Band gap
- InSbMoO6: 2.9 eV
- AgIn(WO4)2: 3.12 eV
- Cs2InAgBr6: 2.36 eV
- Ga0.4In1.6Se3: 2.04 eV
- HgIn2Te4: 0.86 eV
- InI3 (P21/c): 2.71 eV